| Crystal | Energy gap (eV) |
|---|---|
| Ce₂Ni₃Si₅ | 0 |
| CeRhSn₂ | 0 |
| CeRu₄P₁₂ | 0.08 |
| CeAl₄Ni | 0 |
| Ce₃I(SiS₄)₂ | 2.92 |
| Ce₂Ge₅Rh₃ | 0 |